Take the forbidden gap of ZnFe4CoO8 to be 1.31 eV. NdZnAsO (Eg = 1.9 eV) is a semiconductor. How wide is the forbidden gap in nickel niobate (NiNb2O6)? It's 2.2 eV. KZn2BO3Br2 (Eg = 5.93 eV) is an insulator. For barium metastannate, the forbidden gap is 3.1 eV. Quicklime (CaO) is an insulator with a forbidden gap of 7.0 eV.